Laboratory data

Experiment gives UIn3 (Pm-3m, from a Curie–Weiss fit, on a single crystal) a Curie-Weiss temperature of -300 K.
Experiments find that GdPdBi (F-43m, from the magnetic susceptibility, on a single crystal) has a Curie-Weiss temperature of -49.6 K.
Experiments find that Y2MnCoO6 (P21/c, from the magnetic susceptibility, on a polycrystal) has a Curie-Weiss temperature of 83 K.
Experiment gives MnPSe3 (R-3) a Curie-Weiss temperature of -201 K.
Experiments find that Ho2CoGa8 (P4/mmm, along c, from the magnetic susceptibility, on a single crystal, for Ho) has a Curie-Weiss temperature of -1.5 K.
Experiments find that Ce2PdIn8 (P4/mmm, in the basal plane, for a field along a, fitted above 50 K, from the magnetic susceptibility, on a single crystal) has a Curie-Weiss temperature of -90 K.
Experiments find that Gd2CoGa8 (P4/mmm, along a, with the field along a, from the magnetic susceptibility, on a single crystal, for Gd) has a Curie-Weiss temperature of -69 K.
Experiment gives CeIrSi3 (I4mm) a Curie-Weiss temperature of -142 K.